Laboratory data

## CaH4SO6 (C2/c, 298.15 K)
Experimental results
heat capacity: 186 J/(mol K)

## LaPO4 (P21/c, 298 K)
Experimental results
heat capacity: 101 J/(mol K)

## GeP (C2/m, 298.15 K)
Experimental results
heat capacity: 44 J/(mol K)

## C2H6O2S (Cmcm, 298.15 K)
Experimental results
heat capacity: 125 J/(mol K)

## LiTaO3 (R3c, 298 K)
Experimental results
heat capacity: 100 J/(mol K)

## Gd2Hf2O7 (Fd-3m, 298.15 K)
Experimental results
heat capacity: 224 J/(mol K)

## KTa0.63Nb0.37O3 (Pm-3m, 303.15 K)
Experimental results
heat capacity: 101 J/(mol K)